The bandgap is 2.6 eV for Ni₃TeO₆ and 2.5 eV for Al₂Te₃.